The energy gap is 2.4 eV for Rb2Hg3Sn2S8, 1.26 eV for Tl2SnHgSe4, 0.7 eV for Hg5In2Te8 and 0.84 eV for HgCr2Se4.